Laboratory data

formula	unit cell (measured)
LiZn2V3O8 (Fd-3m, powder, cubic spinel, Li/V disordered on the octahedral site, 300 K)	a = 8.364 Å
CeZn11 (I41/amd, 295 K)	a = 10.67 Å, c = 6.87 Å
TeH4C2I3 (P21/c, 150 K)	21.73 Å³ per atom
Li4BH10N3 (I213, 293 K)	a = 10.672 Å, 8.44 Å³ per atom
CsPH2O3 (P21/c, 150 K)	16.09 Å³ per atom
LuCl3 (C2/m, powder)	a = 6.7 Å, b = 11.607 Å, c = 6.396 Å
IrSi (Pnma, powder)	a = 5.546 Å
Cu2P2O7 (C2/c, powder)	a = 6.881 Å, b = 8.117 Å, c = 9.161 Å
NbAlRu2 (Fm-3m, powder, 295 K)	a = 6.15 Å
PrGa2 (P6/mmm)	a = 4.28 Å, c = 4.286 Å, 22.66 Å³ per atom
KCoH20Ru2C4O22 (P21, 293 K)	9.70 Å³ per atom
CsGaSe2 (C2/c, 123 K)	a = 7.646 Å, b = 12.534 Å, c = 6.163 Å
CdSe2O5 (C2/c)	a = 8.024 Å, b = 11.319 Å, c = 6.02 Å
Cu2CoSnSSe3 (I-42m, stannite)	a = 5.602 Å, c = 11.192 Å
La4Sb3 (I-43d)	a = 9.63 Å, 31.89 Å³ per atom
SiI3 (R-3, 173 K)	a = 7.144 Å, c = 22.213 Å